Reported measurements

By experiment, one obtains for CeO2 (Fm-3m, polycrystal) a unit cell of a = 5.413 Å. Measurements on LaYbS3 (Pnma, 193 K) yield a unit cell of a = 16.41 Å, b = 3.985 Å, c = 21.201 Å, 23.11 Å³ per atom. Measurements on YMnO3 (Pnma, film, 106 nm, (001) face) yield a unit cell of c = 5.26 Å. Measurements on PuTe (Fm-3m) yield a unit cell of a = 6.183 Å, 29.55 Å³ per atom. By experiment, one obtains for Rb2USi4O12 (P-1, 293 K) a unit cell of 15.75 Å³ per atom. By experiment, one obtains for KSbO3 (Pn-3) a unit cell of a = 9.6 Å, 14.75 Å³ per atom. By experiment, one obtains for Eu(BS2)2 (P21/c) a unit cell of a = 6.433 Å, b = 14.099 Å, c = 6.073 Å. Measurements on NaVO2 (R-3m, powder, 100 K) yield a unit cell of a = 2.996 Å, c = 16.1 Å.